Laboratory data

By experiment, one obtains for FeSn2 (I4/mcm, for Fe, 5 K) an ordered moment of 1.7 μB.

By experiment, one obtains for Fe3Ga4 (C2/m, powder, base-centered monoclinic, for Fe) an ordered moment of 1.38 μB.

By experiment, one obtains for Tl2Mn2O7 (Fd-3m, polycrystal, for Mn, 50 K) an ordered moment of 2.5 μB.

By experiment, one obtains for CeZn2 (Imma, give or take 0.2, at 4.2 K, by neutron diffraction, for Ce) an ordered moment of 1.6 μB.

By experiment, one obtains for Sr2IrO4 (I41/acd, at 4 K, by neutron diffraction, on a single crystal, for Ir) an ordered moment of 0.208 μB.

By experiment, one obtains for SmN (Fm-3m, for Sm) an ordered moment of 0.035 μB.

By experiment, one obtains for CoF2 (P42/mnm, powder, rutile, for Co) an ordered moment of 2.57 μB.

By experiment, one obtains for MnGa4 (Im-3m, powder, cubic PtHg4 type, for Mn, 1.5 K) an ordered moment of 0.8 μB.

By experiment, one obtains for U3As4 (I-43d, for U) an ordered moment of 1.82 μB.

Measurements on RbFe(MoO4)2 (P-3, for Fe) yield an ordered moment of 3.9 μB.

Measurements on BaFeO2F (P63/mmc, powder, 6H hexagonal perovskite, for Fe, 300 K) yield an ordered moment of 3.32 μB.

Measurements on Cu2OSeO3 (P213, powder, cubic chiral, for Cu, 20 K) yield an ordered moment of 0.92 μB.

By experiment, one obtains for ErCo2Si2 (I4/mmm, powder, for Er, 4.2 K) an ordered moment of 8.7 μB.

By experiment, one obtains for HO2Tb (P21/m, at 4.2 K, by neutron diffraction, on a powder, for Tb) an ordered moment of 8.02 μB.

Measurements on Ba3LaRu2O9 (P63/mmc, at 1.5 K, by neutron powder diffraction, on a polycrystal, for Ru) yield an ordered moment of 1.3 μB.

By experiment, one obtains for La2LiRuO6 (P21/c, powder, for Ru) an ordered moment of 2.2 μB.